Table 2. Energy gap of some solids
Material	Eg (eV)
Al0.08In1.92Se3	1.8
NaIn0.9Fe0.1O2	2.8
CdGaInS4	2.58
Ga0.4In1.6Se3	2.04